Values from experiment

## NaH9C5SN2O4 (P21/c, 293 K)
Measured results
unit cell: 10.32 Å³ per atom

## Ag2CaV4O12 (P4/nbm, powder)
Measured results
unit cell: a = 10.445 Å, c = 4.968 Å

## C20H14N4 (P-1, 150 K)
Measured results
unit cell: a = 5.671 Å, b = 8.163 Å, c = 8.587 Å

## PrClO (P4/nmm, powder)
Measured results
unit cell: c = 6.81 Å

## CaRuO3 (Cmcm, powder)
Measured results
unit cell: a = 3.115 Å, b = 9.827 Å, c = 7.296 Å

## SrO (Fm-3m)
Measured results
unit cell: a = 5.143 Å, 17.01 Å³ per atom

## EuLaCuSe3 (Pnma, powder)
Measured results
unit cell: a = 8.466 Å, b = 4.214 Å, c = 16.664 Å

## Na3FeO3 (Cc)
Measured results
unit cell: 14.05 Å³ per atom

## C7H9O3 (P-1, 296 K)
Measured results
unit cell: 8.98 Å³ per atom

## Fe0.912Re0.088Ga3 (P42/mnm, 293 K)
Measured results
unit cell: a = 6.279 Å, c = 6.584 Å

## CsMnC3S3N3 (P21/c, 13 K)
Measured results
unit cell: 21.58 Å³ per atom

## NpNi2 (Fd-3m, powder)
Measured results
unit cell: a = 7.098 Å

## H8C3BrN (Pbca, 295 K)
Measured results
unit cell: a = 7.426 Å, b = 8.907 Å, c = 15.802 Å, 10.05 Å³ per atom

## Gd5(GeSb)2 (Cmce)
Measured results
unit cell: a = 15.172 Å, b = 7.982 Å, c = 7.98 Å

## SiO2 (C2/m, 30 K)
Measured results
unit cell: 19.57 Å³ per atom

## ZrN (Fm-3m)
Measured results
unit cell: a = 4.57 Å